Table 4. Band gap of some solids
Material	$E_g$ (eV)
SrCd₂P₂	1.29
SrNi₂P₂	0
Sr₂CuO₃	1.5
Sr₂NiWO₆	3.17
Sr₂Ta₂O₇	4.6
SrCdGeSe₄	1.9